Gap
- Pt2SnU2: 0 eV
- platinum disulfide: 0.95 eV
- PtSb: 0 eV
- SrPt4Ge12: 0 eV